## Ba2GdInTe5 (Cmc21, 153 K)
Experimental results
unit cell: a = 4.501 Å

## Nb3Pt (Pm-3n, 300 K)
Experimental results
unit cell: a = 5.165 Å

## RbY3F10 (P63mc, 293 K)
Experimental results
unit cell: a = 8.198 Å, c = 13.384 Å, 13.91 Å³ per atom

## C5H10O3N2 (P212121, 100 K)
Experimental results
unit cell: a = 7.472 Å, b = 9.491 Å, c = 9.717 Å, 8.61 Å³ per atom

## V2P2O9 (Pca21)
Experimental results
unit cell: a = 7.738 Å, b = 9.587 Å, c = 16.59 Å, 11.83 Å³ per atom

## TiO2 (I41/amd, nanostructure)
Experimental results
unit cell: a = 3.786 Å

## BaFe0.8Cu0.2O2.6 (Pm-3m)
Experimental results
unit cell: a = 4.062 Å

## Zr2Co (I4/mcm, powder, 293 K)
Experimental results
unit cell: a = 6.358 Å, c = 5.5 Å

## H6C4S3N2 (P21/c, 295 K)
Experimental results
unit cell: 12.83 Å³ per atom

## Sr3GaSb3 (P21/c)
Experimental results
unit cell: b = 14.509 Å

## RbCoC4O4 (C2/c)
Experimental results
unit cell: 19.09 Å³ per atom

## Li2AgSn (Fm-3m)
Experimental results
unit cell: a = 6.565 Å, 17.68 Å³ per atom